Consider ZnCN2, which has a band gap of around 4.32 eV. Consider Na2Zn2S3, which has a band gap of 3.6 eV. Going from CsDyZnS3 to Sr2Ni0.2Zn0.8TeO6, the band gap rises from 3.84 eV to 4.05 eV.